For As2O3, the bandgap is 4.0 eV.

It takes 4.65 eV to lift an electron across the bandgap of Li2GeTeO6.

The valence and conduction bands of LaVO3 are separated by 1.1 eV.

E_g(Ca0.95Mn0.05MoO4) = 3.76 eV.

How wide is the bandgap in Y2NiMnO6? It's 1.68 eV.

CsB3O5 is characterized by a bandgap of approximately 7.42 eV.

BiB2O4(OH) is a wide-gap material with a bandgap of 4.28 eV.

Take the bandgap of YbFeO3 to be about 2.1 eV.

Sr2InO3CuS (E_g = 2.29 eV) is a semiconductor.

The valence and conduction bands of SrSn0.8Al0.2O3 are separated by 4.0 eV.